Zr5Pt3 is metallic, so its forbidden gap is 0 eV.

UPt5 is a metal, with no forbidden gap.

What is the forbidden gap of InPt3? It has none, as it is a metal.

Nb2Pt is a metal, with no forbidden gap.

The forbidden gap of GaPt is 0 eV, as it is metallic.

For Pt3Te4, the forbidden gap is zero.